- MgB2 (P6/mmm, powder, 16 K): Spacing along c between an Al plane and the adjacent B plane at 16 K in Mg0.5Al0.5B2, the naturally ordered MgB2/AlB2 superlattice of alternating single Mg and Al planes (n = 1), where the B planes relax towards Al: value (lab-measured) 1.62 A
- LaVO3 (Pnma, film, 295 K): Length of each of the two short orthorhombic axes (a = b in Pbnm), which lie in the film plane, under about +0.5% (tensile) biaxial strain in the Pbnm (001) plane; 5.555 and 5.553 Å in the unstrained bulk: value (lab-measured) 5.58 A
- Zr (P63/mmc, polycrystal, 298 K): Lattice constant c of hcp Zr compressed to 5.34 GPa at 298 K, down from 5.146 A at zero pressure: value (lab-measured) 5.061 A
- K (Im-3m): Cubic lattice constant of bcc K under a pressure of 10 GPa (uniform compression, not biaxial strain), down from 5.328 A at zero pressure: value (lab-measured) 4.182 A
- SnO2 (P42/mnm, powder, source's setting): Longer basal lattice constant (a in the source's setting) of the CaCl2-type (Pnnm) phase formed from rutile SnO2, at 13.6 GPa and room temperature (rutile at ambient pressure: a = 4.746 A): value (lab-measured) 4.6781 A
- LaMnO3 (Pnma, 295 K): Mn-O bond length at room temperature with 10% of Mn replaced by Ni, fitted as one shell of six oxygens; undoped LaMnO3 in the same study has a Jahn-Teller split of four bonds at 1.94 A and two at 2.21 A: value (lab-measured) 1.95 A
- TiSi2 (Cmcm, film): Ti-Si nearest-neighbour bond length around the host Ti atoms in C49 TiSi2 with 10% of the Ti replaced by Zr (±0.01 Å, one shell of about 6.7 Si); unchanged from the 2.61 Å measured in an undoped C49 TiSi2 film: value (lab-measured) 2.61 A
- Bi2TeSe2 (R-3m, powder): Lattice constant c (hexagonal axes) of rhombohedral Bi2Se2Te compressed to 0.4 GPa: value (lab-measured) 29.136 A
- YVO4 (I41/amd): Lattice constant c of scheelite-type YVO4 (I41/a), formed from the zircon type (I41/amd) by compression and retained on release of pressure: value (lab-measured) 11.24 A
- B2Mo (R-3m, 295 K): Lattice constant c (hexagonal axes) of beta-MoB2 compressed to 60 GPa at room temperature: value (lab-measured) 20.2 A
- MgB2 (P6/mmm, powder, 16 K): Spacing along c between an Al plane and the adjacent B plane in the (0001) MgB2/AlB2 superlattice with one Mg plane alternating with one Al plane (n = 1, ordered MgAlB4), at 16 K; the B planes lie closer to Al than to Mg: value (lab-measured) 1.62 A
- Nb3Sn (Pm-3n, polycrystal): Distance from a Ti dopant on the Nb site to its 2 nearest Nb neighbours along the chain, in Nb3Sn with 1.31 at.% Ti and 23.1 at.% Sn (Nb-Nb in undoped Nb3Sn by the same method: 2.645 Å): value (lab-measured) 2.66 A